The accepted value for the forbidden gap of CsPb2Br5 is 3.4 eV.

Consider CsInSnS4, which has a forbidden gap of 2.92 eV.